Li2Nd2Ti3O10 has a 3.65 eV band gap.

Another example is NdCuO2, with a band gap of approximately 3.14 eV.

Nd is metallic, so its band gap is 0 eV.

NdVO4 (zircon) ($E_g$ = 3.72 eV) is a wide-gap material.